Eu(ZnAs)2 is a semiconductor. Its band gap is around 1.12 eV. Mn3As2H26S8N10's band gap is around 2.46 eV. The conduction band of Cs2SnAs2Se9 lies around 1.45 eV above its valence band. Consider FeAsS, which has a band gap of 0.78 eV. EuAuAs has a band gap of 0 eV. It is a metal. RuAs2 possesses a band gap of 0.8 eV.